It takes about 2.29 eV to lift an electron across the bandgap of nickel orthovanadate (Ni3V2O8). The accepted value for the bandgap of lutetium vanadate is 3.8 eV. The accepted value for the bandgap of Ba5Nb4O15 is around 3.8 eV. Lead(II) chromate ($E_g$ = 2.3 eV) is a semiconductor.